LaNiAsO is a metal (E_g = 0 eV).

La2O3 is an insulator. Its band gap is 6.0 eV.

SrLa2Ti3O10 possesses a band gap of 3.14 eV.

La3Tl is a metallic conductor, and has no band gap.

LaBe13 is a metal (E_g = 0 eV).

La5Si3 has a band gap of 0 eV. It is a metal.

LaOCuSe has a band gap of 2.8 eV.

The conduction band of La3AsS5Br2 lies around 2.83 eV above its valence band.

AgLaSiS4 (P21/c) exhibits a band gap of about 3.33 eV.

LaRu2 has no band gap: it is a metal.